How wide is the gap in ScV0.3P0.7O4? It's about 3.94 eV. What is the gap of SrScCuS3? It is approximately 2.24 eV. ScV6Sn6 is metallic, so its gap is 0 eV. Eg(ScV0.6P0.4O4) = 3.2 eV.